Experimental results

compound & method & value [A] \\
\hline
MgTe (P63mc, film): Cubic lattice constant of MgTe in the zinc-blende structure (instead of wurtzite); the constant itself (uncertainty 0.005 A), not a difference & experiment & 6.42 \\
In (I4/mmm, powder, 78 K): Lattice constant a of the face-centred tetragonal cell (√2 times the a of the body-centred I4/mmm cell) of indium with 12.501 at.% Pb, at 78 K & experiment & 4.5677 \\
Ca2SiO4 (Pnma, powder, 1818 K): Lattice constant c at 1545 C of alpha-Ca2SiO4, the hexagonal form (two formula units per cell) that orthorhombic Ca2SiO4 becomes on heating. Refined as orientationally disordered P63/mmc; the same phase is also described in P-3m1. An absolute value, not a change & experiment & 7.327 \\
TaSe2 (P63/mmc, 3-layer polytype, powder, 3 K): In-plane lattice constant a of TaSe2 after the change from 2H to trigonal prismatic 3R (R3m), at 3 K (absolute value; nearly the same as in 2H, whose threefold supercell has a = 10.2976 A in the same study) & experiment & 3.431 \\
Sb (R-3m, powder, 295 K): Lattice constant c (hexagonal axes) under a hydrostatic pressure of 2.22 GPa; the value itself, not a change & experiment & 10.924 \\
MoP (P-6m2, powder, 295 K): Lattice constant a (absolute value) under 20.1 GPa of hydrostatic pressure at room temperature; it shrinks from 3.2203 A at 0.8 GPa in the same run & experiment & 3.1237 \\
SiO2 (P3221, 295 K): Mean Fe-O first-shell bond length for trace Fe replacing Si on the tetrahedral site of alpha-quartz (amethyst; mainly Fe3+, thought to be proton-compensated, with minor other valences), from EXAFS at room temperature, uncertainty 0.02 A & experiment & 1.78 \\
TiO2 (P21/c, powder): Lattice constant c of baddeleyite-type (P21/c) TiO2 with half of the Ti replaced at random by Hf, under a pressure of 8.65 GPa at room temperature (not a zero-pressure value) & experiment & 5.06 \\
Mo (Im-3m, film, 39.3 nm): Out-of-plane lattice constant of an epitaxial Mo(001) film under slight biaxial compression in the (001) plane: expanded by 0.4% over the bulk value of 3.147 A. The in-plane strain, about -0.4% (negative is compressive), was inferred from this expansion with a Poisson's ratio of 0.33, not measured separately & experiment & 3.161 \\
NaC (I41/acd, the setting): Lattice constant a of the orthorhombic Immm polymorph of Na2C2 (the alternative to tetragonal I41/acd), in the setting with a < c < b and two Na2C2 per cell; an absolute value, not a change & experiment & 4.1893 \\
Cr2CuSe4 (Fd-3m, 293 K): Octahedral (Cr,Ti)-Se bond length, averaged over the Cr and Ti that share the site, in CuCr1.3Ti0.7Se4 (35% of Cr replaced by Ti) & experiment & 2.539 \\
CeO2 (Fm-3m, powder): Zr–Ce nearest-cation distance around Zr on the Ce site in CeO2 with 10 mol% Zr (0.06 Å shorter than the Ce–Ce distance, given as 3.85 Å) & experiment & 3.79 \\